Experimental results

## MgH18SO13 (P21/c, powder, 250 K)
Lab-measured results
linear thermal expansion coefficient: 37.7 10⁻⁶/K

## CsPbI3 (Pnma, powder, delta (room-temperature polymorph), 298 to 609 K)
Lab-measured results
linear thermal expansion coefficient: 44 10⁻⁶/K

## Pb (Fm-3m, 293 K)
Lab-measured results
linear thermal expansion coefficient: 29 10⁻⁶/K

## Zr2SC (P63/mmc, polycrystal, in the basal plane, 295 to 873 K)
Lab-measured results
linear thermal expansion coefficient: 8.61 10⁻⁶/K

## Ta (Im-3m, 298 K)
Lab-measured results
linear thermal expansion coefficient: 6.3 10⁻⁶/K

## KAlSiO4 (P63, powder, in the basal plane, 293 to 1123 K)
Lab-measured results
linear thermal expansion coefficient: 21 10⁻⁶/K

## Na2SO4 (Fddd, powder, along b, 303 K)
Lab-measured results
linear thermal expansion coefficient: 39 10⁻⁶/K

## RbCl (Fm-3m, 300 K)
Lab-measured results
linear thermal expansion coefficient: 36 10⁻⁶/K

## CaNdGa3O7 (P-421m, along c, 298 to 773 K)
Lab-measured results
linear thermal expansion coefficient: 6.6 10⁻⁶/K

## GaN (P63mc, wurtzite, 300 K)
Lab-measured results
linear thermal expansion coefficient: 4.1 10⁻⁶/K

## Ca1.017Mg0.916Fe0.070Mn0.006Zn0.001Si0.995O4 (Pnma, 298 to 1223 K)
Lab-measured results
linear thermal expansion coefficient: 11.8 10⁻⁶/K

## Na0.99Fe0.5Ni0.5O2 (R-3m, in the basal plane, 300 K)
Lab-measured results
linear thermal expansion coefficient: 10.1 10⁻⁶/K

## Ti6Si2B (P-62m, polycrystal, in the basal plane, 298 to 873 K)
Lab-measured results
linear thermal expansion coefficient: 9.7 10⁻⁶/K

## InSb (F-43m, 295 K)
Lab-measured results
linear thermal expansion coefficient: 5.37 10⁻⁶/K

## Gd1.86Ca0.14Ti2O6.93 (Fd-3m, 96% dense, 303 to 423 K)
Lab-measured results
linear thermal expansion coefficient: 9.8 10⁻⁶/K

## Co0.8Ni0.2Zr2 (I4/mcm, in the basal plane, 303 to 573 K)
Lab-measured results
linear thermal expansion coefficient: 21.1 10⁻⁶/K

## GaSe (P-6m2, in the basal plane, 300 K)
Lab-measured results
linear thermal expansion coefficient: 9.1 10⁻⁶/K

## Mg2SiO4 (Pnma, powder, along b, 298 K)
Lab-measured results
linear thermal expansion coefficient: 8.9 10⁻⁶/K

## Fe (Im-3m, 295 K)
Lab-measured results
linear thermal expansion coefficient: 11.6 10⁻⁶/K

## NpO2 (Fm-3m, 295 to 973 K)
Lab-measured results
linear thermal expansion coefficient: 9.5 10⁻⁶/K

## Te (P3121, in the basal plane, 293 K)
Lab-measured results
linear thermal expansion coefficient: 29.6 10⁻⁶/K

## Zn3N2 (Ia-3, film, 300 to 700 K)
Lab-measured results
linear thermal expansion coefficient: 15 10⁻⁶/K

## In (I4/mmm, film, body-centred tetragonal, in the basal plane, 303 to 429 K)
Lab-measured results
linear thermal expansion coefficient: 60.8 10⁻⁶/K

## ZrCoSb (F-43m, powder, 300 to 1073 K)
Lab-measured results
linear thermal expansion coefficient: 7.5 10⁻⁶/K